Table 2. Bandgap of some solids
Material	Eg (eV)
Mg3Sb1.1Bi0.9	0.24
Cs3(Sb0.43Bi0.57)2Br9	2.11
Cs3Bi0.8Sb1.2Br9	2.45
Bi2S3	1.3